Values from experiment

Experiment gives Ho3Mg0.5SiS7 (P63) a unit cell of a = 9.789 Å, c = 5.625 Å.

Experiment gives Cr0.967Be0.033 (Im-3m) a unit cell of a = 2.878 Å.

Experiment gives Ba2ErNbO6 (Fm-3m) a unit cell of a = 8.419 Å.

Experiments find that Ba10Al3Ge7 (P63/mcm) has a unit cell of a = 9.749 Å, c = 16.47 Å, 33.89 Å³ per atom.

Experiments find that BaHCl (P4/nmm, powder) has a unit cell of c = 7.238 Å.

Experiments find that C7H2Br2ClN (P21/m, 173 K) has a unit cell of 16.08 Å³ per atom.

Experiment gives C2H8N2 (P21/c, 224 K) a unit cell of a = 5.065 Å, b = 7.181 Å, c = 5.508 Å.

Experiment gives Zr(SeO3)2 (P21/c, powder) a unit cell of a = 4.972 Å, b = 8.599 Å, c = 6.945 Å.

Experiment gives C5H5NCl (C2/c, 173 K) a unit cell of 10.44 Å³ per atom.

Experiments find that NaAlSiO4 (P63) has a unit cell of a = 10.05 Å, c = 8.38 Å, 13.09 Å³ per atom.

Experiments find that Ce3CoGe2 (Pnma) has a unit cell of a = 11.951 Å.

Experiments find that Cu2SnS3 (Cc) has a unit cell of a = 6.653 Å, b = 11.537 Å, c = 6.665 Å.

Experiments find that H7C2BrN (P21/c, 293 K) has a unit cell of 10.26 Å³ per atom.

Experiment gives Cs2NaGdCl6 (Fm-3m, powder) a unit cell of a = 10.792 Å.

Experiments find that ThNi2Si2 (I4/mmm) has a unit cell of a = 4.076 Å, c = 9.551 Å.

Experiments find that CrB6H16 (P-1, 193 K) has a unit cell of 8.69 Å³ per atom.

Experiments find that Fe2VAl (Fm-3m, polycrystal, 50 K) has a unit cell of a = 5.752 Å.

Experiment gives C3OF2 (P21/c, 100 K) a unit cell of 12.27 Å³ per atom.

Experiment gives MnCN10H6 (P21/c, 320 K) a unit cell of 11.40 Å³ per atom.

Experiments find that Ni2Mn1.4Sn0.6 (Fm-3m, cubic L2_1 Heusler austenite, 300 K) has a unit cell of a = 5.994 Å.

Experiments find that C6H5Br (C2/c, 133 K) has a unit cell of 10.94 Å³ per atom.

Experiment gives BiOBr0.75I0.25 (P4/nmm) a unit cell of a = 3.944 Å, c = 8.489 Å.

Experiments find that Cu3Bi(SeO3)2O2Br (Pmmn, powder, orthorhombic Pmmn, 10 K) has a unit cell of a = 6.36 Å, b = 9.658 Å, c = 7.253 Å.

Experiment gives Co3W (P63/mmc) a unit cell of a = 5.12 Å, c = 4.12 Å, 11.69 Å³ per atom.

Experiments find that C (Fd-3m, diamond) has a unit cell of a = 3.57 Å.

Experiments find that CsPbBr3 (Pnma, powder) has a unit cell of b = 11.768 Å.

Experiment gives Ru (P63/mmc, hexagonal close-packed) a unit cell of a = 2.706 Å.

Experiment gives CuBIr (Fdd2) a unit cell of a = 8.728 Å, b = 9.963 Å, c = 6.483 Å, 11.74 Å³ per atom.

Experiments find that BaB2S4 (Cc) has a unit cell of 20.99 Å³ per atom.

Experiment gives BaPdSi3 (I4mm, powder) a unit cell of a = 4.396 Å.

Experiments find that Hf2CuSb3 (P-4m2) has a unit cell of a = 3.922 Å, c = 8.595 Å, 22.03 Å³ per atom.

Experiments find that KBH4 (Fm-3m, powder, 295 K) has a unit cell of a = 6.731 Å.